CeCoGe2
Forbidden gap: 0 eV

CeSi
Forbidden gap: 0 eV

Ce2Te3
Forbidden gap: 1.2 eV

CeC2
Forbidden gap: 0 eV